NiWO4 possesses a bandgap of 2.97 eV. The conduction band of WSe2 lies 1.2 eV above its valence band. Li2Co(WO4)2 is a semiconductor. Its bandgap is 2.96 eV. CsAl0.33W1.67O6 is a wide-gap material. Its bandgap is approximately 3.5 eV. For Cu2WO4, Eg = 1.97 eV. With a bandgap of 3.5 eV, CsHf0.5W1.5O6 is a wide-gap material.